The band gap is 1.72 eV for Sr2Sb2Se3O2 and 1.32 eV for bismuth selenoiodide (BiSeI).